How wide is the bandgap in CsAu? It's around 2.5 eV.

The bandgap in CsBaAsS4 amounts to around 2.91 eV.

For Cs3Cu2I5, the bandgap is around 3.8 eV.

For Cs4HgSe4HO0.5, $E_g$ = 1.7 eV.

Cs2Mo12Se14 is a metal ($E_g$ = 0 eV).

Cs3Bi2I6Cl3 possesses a bandgap of 2.07 eV.